Table 2. Band gap of some solids
Material	E_g (eV)
HfS1.81Te0.19	0.88
ZnIn2S4 (hexagonal)	2.29